Ce3Sb4Au3 is a narrow-gap material whose band gap is about 0.07 eV.

CePt2Sn2 is metallic, so its band gap is 0 eV.

Ce2Ge5Rh3 has a band gap of 0 eV. It is a metal.

What is the band gap of Ce2RhIn8? It has none, as it is a metal.

The band gap of CeGa2 is 0 eV, as it is metallic.

Ce2O3 is a semiconductor with a band gap of 2.4 eV.